Al23O27N5 (E_g = 6.2 eV) is an insulator. What is the band gap of YbAl2? It has none, as it is a metal. The band gap of LiAlSe2 is about 3.6 eV. CePdAl3 is a metallic conductor, and has no band gap. Another example is AgAlSe2, with a band gap of about 2.55 eV. For Ag2Te, E_g = 0.06 eV.